Measured properties

compound & method & unit cell \\
\hline
Si (Ia-3, powder) & experiment & a = 6.636 Å \\
Zr0.8349Sc0.1651O1.9174 (P42/nmc, nanostructure) & experiment & c = 5.094 Å \\
BaMoP2O8 (C2/m) & experiment & 14.06 Å³ per atom \\
Fe2.46Al0.29O4 (Fd-3m) & experiment & a = 8.337 Å \\
Pd5CdAs (P4/mmm, powder) & experiment & a = 3.976 Å, c = 6.987 Å \\
Gd4Ti(SeO)4 (C2/m, powder, 295 K) & experiment & a = 15.79 Å, c = 9.664 Å \\
CeNi2Ge2 (I4/mmm) & experiment & a = 4.154 Å, c = 9.851 Å \\
BaFe1.883Co0.117As2 (I4/mmm) & experiment & a = 3.96 Å, c = 12.993 Å \\
Mn0.38Pb0.43Bi2.19Te4 (R-3m) & experiment & a = 4.392 Å, c = 41.33 Å \\
Ti5.032Si2.536Al0.432 (P63/mcm) & experiment & a = 7.488 Å, c = 5.17 Å \\
HfGa (Pbcm) & experiment & a = 9.171 Å, b = 8.503 Å, c = 5.648 Å, 18.35 Å³ per atom \\
H5C3SN2ClO (Pbca, 296 K) & experiment & a = 7.511 Å, b = 9.314 Å, c = 17.343 Å, 11.67 Å³ per atom \\
CeInPd2 (P63/mmc) & experiment & a = 4.627 Å, c = 9.197 Å, 21.32 Å³ per atom \\
La3B2N5 (P21/c) & experiment & 13.70 Å³ per atom \\
Ba2YIrO6 (Fm-3m, powder, cubic ordered double perovskite, 2.8 K) & experiment & a = 8.342 Å \\
LaAg3H6C6N6O3 (P63/mcm, 213 K) & experiment & a = 6.717 Å, c = 18.951 Å, 14.81 Å³ per atom \\
Sr2ZnN2 (I4/mmm) & experiment & a = 3.857 Å, c = 12.935 Å, 19.24 Å³ per atom \\
S (Fddd, 298 K) & experiment & a = 10.465 Å, b = 12.866 Å, c = 24.486 Å, 25.76 Å³ per atom \\
H8CN6 (P21/c) & experiment & 7.57 Å³ per atom \\
AlF3 (Cmcm) & experiment & a = 6.931 Å, b = 12.002 Å, c = 7.134 Å, 12.36 Å³ per atom \\
Mn3Cu0.5Sn0.5N0.86 (Pm-3m, 295 K) & experiment & a = 3.966 Å \\
LaOs2Si2 (I4/mmm) & experiment & c = 10.061 Å \\
La5Al4Br4 (I4/mcm) & experiment & a = 8.292 Å, c = 20.122 Å, 26.61 Å³ per atom \\
CuBiSCl2 (Cmcm) & experiment & a = 3.969 Å, b = 12.786 Å, c = 8.597 Å, 21.81 Å³ per atom \\